Band gap
- Y2Cl3: 1.14 eV
- Y2NiMnO6: 1.68 eV
- Y2C3: 0 eV
- YB4: 0 eV
- Y0.667Cu3Ti4O12: 1.8 eV
- Rh3Y7: 0 eV
- Y5Si3: 0 eV
- Y2SiO5: 6.69 eV
- Y3Ni: 0 eV
- YFe4P12: 0 eV